With a band gap of around 3.8 eV, Rb2LiVO4 is a wide-gap material. For LiSrAlF6, the band gap is around 10.4 eV. The band gap of Li3N is around 2.2 eV. Eg(CsLi0.2W1.8O6) = 3.5 eV. What is the band gap of Li2NiSn3S8? It is 1.35 eV. LiInO2 is a wide-gap material whose band gap is 4.0 eV.